## InP (F-43m, nanostructure): Linear temperature coefficient of the A1(TO) Raman frequency of wurtzite InP over 123-873 K (negative: softens on heating), against -0.01568 cm-1/K for the TO mode of zinc blende InP in the same study
Experimental results
value: -0.01536 cm-1/K